Measured properties

Measurements on Bi0.6Dy0.4VO4 (I41/amd, diffuse reflectance) yield a band gap of 2.62 eV.